Measured properties

Ba2CoWO6 (Fm-3m, powder, cubic double perovskite, rock-salt ordered, 2 K) by measurement -> magnetic order antiferromagnetic
Co2B2O5 (P-1, down to 4.2 K, by magnetisation and heat capacity, on a single crystal) by measurement -> magnetic order antiferromagnetic
YbCrO3 (Pnma, of the Cr moments, in a G-type pattern, by neutron diffraction, at low temperature, for Cr) by measurement -> magnetic order antiferromagnetic
EuNi5As3 (Cmcm, of the Eu moments, down to 0.4 K, by magnetic susceptibility and specific heat, on a single crystal, for Eu) by measurement -> magnetic order antiferromagnetic
FeSO4 (Cmcm) by measurement -> magnetic order antiferromagnetic
TlCrO3 (Pnma, in a C-type pattern, at 1.5 K, by neutron diffraction, on a polycrystal) by measurement -> magnetic order antiferromagnetic
EuPd2Si2 (I4/mmm, below a valence crossover near 160 K, down to 2 K, by magnetic susceptibility, on a single crystal) by measurement -> magnetic order none
DyNbO4 (C2/c, from the magnetic susceptibility, at low temperature) by measurement -> magnetic order antiferromagnetic
CePt3Si (P4mm, tetragonal, non-centrosymmetric) by measurement -> magnetic order antiferromagnetic
Pr2NiMnO6 (P21/c, ceramic, monoclinic double perovskite) by measurement -> magnetic order ferromagnetic
Cu3H2C2O8 (P21/c, at low temperature) by measurement -> magnetic order antiferromagnetic
CsMnBi (P4/nmm, in a pattern that doubles the cell along c, by neutron diffraction) by measurement -> magnetic order antiferromagnetic
BaO12Ru6 (P4/n, down to 2 K, by magnetometry, on single crystals) by measurement -> magnetic order none
CeCu5Au (Pnma, at low temperature) by measurement -> magnetic order antiferromagnetic
Y2Ru2O7 (Fd-3m, with k = 0, by diffraction, at low temperature) by measurement -> magnetic order antiferromagnetic
USO (P4/nmm, at low temperature) by measurement -> magnetic order antiferromagnetic